It takes 1.9 eV to lift an electron across the bandgap of ZnFe2O4. It takes approximately 1.8 eV to lift an electron across the bandgap of ZnBi2O6. With a bandgap of approximately 6.0 eV, Sc2O3 is an insulator. How wide is the bandgap in LaCrO3? It's about 3.21 eV. Eg(SrPd3O4) = 0.22 eV. PbTa4O11's bandgap is 3.8 eV. Consider Ba3(VO4)2, which has a bandgap of 3.8 eV. Y3Sc2Al3O12's bandgap is around 6.0 eV. The valence and conduction bands of Li3TaO4 are separated by around 4.65 eV. With a bandgap of 3.21 eV, Ag2WO4 is a wide-gap material.